{"formula": "Pt (Fm-3m, polycrystal, 293 K)", "source": "measured", "resistivity [μΩ cm]": 10.5}